CeSn3 is a metal (E_g = 0 eV).

For SnS0.8Se1.2, E_g = 1.53 eV.